UCu₂Sn is a metal ($E_g$ = 0 eV).

BaCeCuS₃ exhibits a band gap of 1.8 eV.

Cu₂CdGeSe₄ is a semiconductor. Its band gap is about 1.2 eV.

It takes around 0.95 eV to lift an electron across the band gap of ZnCu1.6Ag0.4SnSe4.